| composition | value [meV/kbar], experimental |
|---|---|
| SnS (Pnma, 295 K): Hydrostatic pressure coefficient dE/dP of the direct gap seen with light polarised along the source's in-layer b axis (1.296 eV at zero pressure), 295 K, up to 40 kbar; negative means the gap narrows under compression | -7.3 |
| AgGaSe2 (I-42d, 77 K): Hydrostatic pressure coefficient of the band-edge exciton emission of AgGaSe2 at 77 K; positive means the energy rises under compression | 3.8 |
| C (Fd-3m): Pressure coefficient of the fundamental (indirect) band gap, dEg/dP; positive means the gap widens under compression | 0.5 |
| CdTe (F-43m, film, zincblende, biaxially strained, 80 K): heavy-hole transition, linear fit | 7.43 |
| HfS2 (P-3m1, 295 K): Linear pressure coefficient dE/dP of the optical absorption edge of bulk 1T-HfS2 at room temperature under hydrostatic pressure (negative = edge moves to lower energy); the authors assign the edge to the direct transition at Gamma, not the indirect gap | -5.13 |
| MoSe2 (P63/mmc, 2H, 300 K): B transition, direct at K | 4 |
| GaAs (F-43m): linear pressure coefficient of the gap, earlier experiment | 11 |